The band gap is 1.75 eV for Cu2CdGeS2.4Se1.6 and 1.38 eV for Cu₂CdSnS₄.